Band gap
- Ge30P16Te8: 0.62 eV
- nickel phosphorus triselenide: 1.2 eV
- lithium zinc phosphide: 2.04 eV
- P2Pd3S8: 2.12 eV